Table 5. Band gap of some solids
Material	E_g (eV)
InTl	0
Cu0.88Ag0.1InTe2	0.96
Ga1.4In0.6O3	3.98
Ba₂YInSe₅	2.31
LiIn(IO₃)₄	4.27
CuGa0.95In0.05S2	2.41